Barium titanium sulfide is a narrow-gap material. Its band gap is 0.3 eV.

Ba0.6Sr0.4TiO3 possesses a band gap of 3.1 eV.

BaZr0.8Sn0.2O3's band gap is 4.5 eV.

Barium titanate is a wide-gap material with a band gap of about 3.22 eV.